Table 6. Band gap of some solids
Material	$E_g$ (eV)
tetraindium tritelluride (In4Te3)	0.48
Co3In2S2	0
Cu0.55Ag0.4InTe2	0.89
sodium indate	3.9